| Compound | Eg (eV) |
|---|---|
| HoNi0.92Sb | 0.15 |
| Ho₄O₄Se₃ | 1.34 |
| Cu₃HoS₃ | 1.65 |
| AgIO₄ | 1.69 |